Experiments find that Li3N (P63/mmc) has a unit cell of a = 3.552 Å, c = 6.31 Å.

Experiments find that La3Co4Sn13 (Pm-3n) has a unit cell of a = 9.643 Å, 22.42 Å³ per atom.